Some typical values of the gap are 8.1 eV for AlPO₄, 0.3 eV for Al₂Ru, 0 eV for YAl₂Si₂, 2.95 eV for AgAlO₂, 4.79 eV for Al0.2Ga1.8O3, 0 eV for Ti₃AlC₂, 0 eV for CeRhAl₄Si₂, 0.5 eV for Ca₅Al₂Sb₆, 4.39 eV for CuAlBrCl₃ and 4.0 eV for SrSn0.8Al0.2O3.